Table 6. Band gap of some solids
Material	Eg (eV)
Cu2ZnSnS0.92Se3.08	1.19
La5Ti2CuS5O7	1.9
UCu5	0
CeCuAl3	0